What is the forbidden gap of ReSeS? It is about 1.39 eV.

Re is a metallic conductor, and has no forbidden gap.

Rb₄CuSb₂Cl₁₂ is a semiconductor. Its forbidden gap is 0.9 eV.

Rb2SnBr5.5I0.5 is characterized by a forbidden gap of approximately 2.29 eV.

Rb₂Hg₃Sn₂S₈ exhibits a forbidden gap of 2.4 eV.

With a forbidden gap of around 1.8 eV, Rb₇NbAs₄ is a semiconductor.